EuV₂BiO₈ is characterized by a bandgap of 2.64 eV.

Eg(Sr₂NiTeO₆) = 3.71 eV.

Ba3In2O5Cu2S0.5Se1.5 is a semiconductor whose bandgap is approximately 1.44 eV.

Ca₂InSbO₆ is characterized by a bandgap of 4.5 eV.

LaGaO₃ possesses a bandgap of around 4.4 eV.

It takes 4.28 eV to lift an electron across the bandgap of BiB₂O₄(OH).

For Hg(CNO)₂, Eg = 4.4 eV.

The bandgap in Li₂HfTeO₆ amounts to about 3.98 eV.

It takes 3.38 eV to lift an electron across the bandgap of Ag₂MoO₄.

How wide is the bandgap in La₂Mo₃O₁₂? It's 3.6 eV.